- YH2 (Fm-3m): unit cell (experimental) a = 5.199 Å, 11.71 Å³ per atom
- EuFe2(As0.79P0.21)2 (I4/mmm, tetragonal ThCr2Si2-type): unit cell (experimental) c = 11.913 Å
- CsUF6 (R-3, powder): unit cell (experimental) c = 8.439 Å
- Mg0.976Sn0.024 (P63/mmc): unit cell (experimental) a = 3.208 Å, c = 5.216 Å
- Mn2.7Pt0.3In (P-43m, cubic gamma-brass structure, 300 K): unit cell (experimental) a = 9.46 Å
- TbMn2O5 (Pbam, orthorhombic Pbam, 300 K): unit cell (experimental) a = 7.351 Å
- NpH16C4N8ClO6 (C2/c): unit cell (experimental) 10.12 Å³ per atom
- MgGaAu2 (P63/mmc, 297 K): unit cell (experimental) a = 4.402 Å, c = 8.54 Å, 17.91 Å³ per atom
- LaNi5 (P6/mmm, powder): unit cell (experimental) a = 5.016 Å, c = 3.982 Å
- RbCaH3 (Pm-3m): unit cell (experimental) a = 4.547 Å, 18.80 Å³ per atom
- C16H28N2O4 (P-1, 150 K): unit cell (experimental) a = 6.961 Å, b = 7.315 Å, c = 9.659 Å
- Li2La2Ge3 (Cmcm, 200 K): unit cell (experimental) a = 4.531 Å, b = 19.001 Å, c = 7.008 Å
- Sr2Cu3(SO)2 (I4/mmm, powder, 295 K): unit cell (experimental) a = 3.921 Å, c = 18.205 Å
- Ba4SiAs4 (P-43n): unit cell (experimental) a = 13.307 Å, 32.73 Å³ per atom
- SrSi2 (P4332, powder): unit cell (experimental) a = 6.535 Å
- SrCa2Pd3As3 (Pnma, 295 K): unit cell (experimental) a = 7.234 Å, b = 8.776 Å, c = 16.648 Å
- SmBr3 (Cmcm): unit cell (experimental) a = 4.04 Å, b = 12.63 Å, c = 9.07 Å
- EuAgSb (P63/mmc): unit cell (experimental) c = 8.294 Å
- Ti6AlSiC4 (P63/mmc): unit cell (experimental) a = 3.074 Å
- EuH12Cl3O6 (P2/c, 293 K): unit cell (experimental) 11.33 Å³ per atom
- Pb5SO8 (P21/c): unit cell (experimental) 17.52 Å³ per atom
- C4H7ClN5 (P-1, 173 K): unit cell (experimental) 9.50 Å³ per atom
- SrMnSn (P4/nmm): unit cell (experimental) a = 4.65 Å, c = 7.74 Å
- C9H5F6IN (P-1, 273 K): unit cell (experimental) 12.74 Å³ per atom